composition, source, unit cell
U3Co7B2 (P63/mmc), measured, "a = 4.98 Å, c = 13.947 Å, 12.48 Å³ per atom"
CsGa3 (I-4m2), measured, "a = 6.393 Å, c = 15.829 Å, 26.96 Å³ per atom"
EuMg0.987Tl1.013 (Pnma), measured, "a = 8.062 Å, b = 4.934 Å, c = 8.739 Å"
TmIO (P4/nmm), measured, "a = 3.887 Å, c = 9.166 Å"
"CeMg3 (Fm-3m, cubic BiF3-type)", measured, a = 7.422 Å
CdH4CN2Cl2O (P-1), measured, 13.31 Å³ per atom
"CCl3 (Pnma, 150 K)", measured, "a = 11.285 Å, b = 10.039 Å, c = 6.363 Å, 22.53 Å³ per atom"
"Cs4CuSb2Cl12 (C2/m, monoclinic layered vacancy-ordered perovskite)", measured, "a = 13.083 Å, b = 7.351 Å, c = 13.07 Å"
Ni1.4Mg0.6GeO4 (Fd-3m), measured, a = 8.221 Å
"MnSb2O6 (P321, powder, chiral trigonal, 300 K)", measured, "a = 8.801 Å, c = 4.724 Å"
CaCl2O2 (Ccce), measured, "a = 5.743 Å, b = 12.6 Å, c = 5.74 Å, 10.39 Å³ per atom"
"CaNdMn2O6.04 (Pnma, 295 K)", measured, b = 7.592 Å
"ZnP2H8C3O6 (P21/c, 100 K)", measured, 9.81 Å³ per atom
CaH2CClO3 (C2/m), measured, 11.88 Å³ per atom
"LiAlSi2O6 (C2/c, 293 K)", measured, 9.71 Å³ per atom
"Cr2ReO6 (P42/mnm, powder)", measured, "a = 4.542 Å, c = 8.917 Å"
Na2BeSiO4 (Pca21), measured, "a = 9.866 Å, b = 4.911 Å, c = 13.888 Å, 10.51 Å³ per atom"
"CuReH4C4N2O4 (P21/c, 193 K)", measured, 12.24 Å³ per atom
Rb5SiAs3 (Pnma), measured, "a = 14.169 Å, b = 5.671 Å, c = 15.479 Å, 34.55 Å³ per atom"
KBaFeO3 (Cmce), measured, "a = 5.804 Å, b = 11.528 Å, c = 12.776 Å, 17.81 Å³ per atom"
"C12H32O9N2 (C2, 120 K)", measured, 8.25 Å³ per atom
AmSb (Fm-3m), measured, a = 6.24 Å
"MnFeMo3O8 (P63mc, 298 K)", measured, "a = 5.781 Å, c = 10.145 Å"
NaH5SO4 (P21/c), measured, 10.64 Å³ per atom
Tm0.75Dy0.25Al2 (Fd-3m), measured, a = 7.794 Å
"Ba2CoO2Cu1.95S2 (I4/mmm, 298 K)", measured, "a = 4.064 Å, c = 18.887 Å"
CaSiH2O4 (Fdd2), measured, "a = 11.119 Å, b = 19.776 Å, c = 5.99 Å, 10.29 Å³ per atom"
Th2Pd (I4/mcm), measured, "a = 7.313 Å, c = 5.942 Å, 26.48 Å³ per atom"
"FePO4 (P3121, 173 K)", measured, "a = 5.021 Å, c = 11.229 Å, 13.62 Å³ per atom"
"Sb2Te3 (R-3m, powder, rhombohedral tetradymite, hexagonal setting, 300 K)", measured, "a = 4.256 Å, c = 30.363 Å"
Na4Al3Si3ClO12 (P-43n), measured, "a = 8.875 Å, 15.20 Å³ per atom"
FeF2 (P42/mnm), measured, "a = 4.696 Å, c = 3.308 Å"